Bandgap
- CsCdDySe3: 2.57 eV
- Cs3Sb2Cl9: 3.0 eV
- Cs2Ga2Se5: 2.08 eV
- CsCdInTe3: 1.78 eV
- CsCdCl3: 4.75 eV
- Cs2SnCl5.6Br0.4: 3.87 eV